Reported measurements

composition, source, unit cell
Pr (P63/mmc), experimental, "a = 3.67 Å, c = 11.84 Å, 34.6 Å³ per atom"
"Eu2CuH4S2O12 (P21/c, 293 K)", experimental, 11.0 Å³ per atom
MoAs2 (C2), experimental, 16.8 Å³ per atom
"EuFe4As12 (Im-3, powder, filled skutterudite, 300 K)", experimental, a = 8.34 Å
NbAg7S6 (Pc), experimental, 20.5 Å³ per atom
RbNdO2 (R-3m), experimental, "a = 3.64 Å, c = 19.58 Å, 18.7 Å³ per atom"
"Ni2SiO4 (Pnma, 295 K)", experimental, b = 5.92 Å
"C6H6ON2 (P21/c, 150 K)", experimental, 9.6 Å³ per atom
"C5H4N2O (P21/c, 224 K)", experimental, 10.6 Å³ per atom
"LiFeSi2O6 (C2/c, powder, 295 K)", experimental, "a = 9.66 Å, b = 8.66 Å, c = 5.29 Å"
"Yb2Ga9Pd3 (C2/c, 298 K)", experimental, 17.0 Å³ per atom
"Na2WO4 (Fd-3m, powder, 298 K)", experimental, a = 9.13 Å
"Rb2Mo6Se6 (P63/m, hexagonal quasi-1D chain structure)", experimental, "a = 9.26 Å, c = 4.49 Å"
ErInAu (P-62m), experimental, "a = 7.67 Å, c = 3.85 Å, 21.8 Å³ per atom"
"C2H2O3N3 (P21/c, 150 K)", experimental, 10.7 Å³ per atom
Ce4Si3S12 (R3c), experimental, "a = 19.17 Å, c = 7.99 Å, 22.3 Å³ per atom"
"Ti0.78Hf0.11Zr0.11NiSn (F-43m, half-Heusler)", experimental, a = 5.98 Å
"CaAgAs (P-62m, powder)", experimental, "a = 7.21 Å, c = 4.27 Å"
"MnCO3 (R-3c, 295 K)", experimental, "a = 4.77 Å, c = 15.64 Å, 10.3 Å³ per atom"
"CrH (P63/mmc, powder, 8 K)", experimental, "a = 2.72 Å, c = 4.43 Å"
LiAlO2 (R-3m), experimental, "a = 2.8 Å, c = 14.18 Å"
"Fe5SiB2 (I4/mcm, powder, tetragonal Cr5B3-type)", experimental, "a = 5.56 Å, c = 10.35 Å"
Au0.9Ga0.1 (Fm-3m), experimental, a = 4.07 Å
"FeUO4 (Pbcn, powder)", experimental, a = 4.89 Å